composition & method & elastic constant C22 [GPa] \\
\hline
Al0.995Fe0.005HO2 (Pnma) & experiment & 391.5 \\
Ca0.96Na0.04Al1.96Si2.04O8 (P-1) & experiment & 200.2 \\
Co2SiO4 (Pnma) & experiment & 234.2 \\
Si(NiO2)2 (Pnma, 293 K) & experiment & 253 \\
BiB3O6 (C2, alpha, monoclinic, 293 K) & experiment & 52.5 \\
CuGeO3 (Pmma) & experiment & 332 \\
P (Cmce, nanostructure, black phosphorus, orthorhombic A17, 300 K) & experiment & 61 \\
Mg2SiO4 (Imma) & experiment & 367.7 \\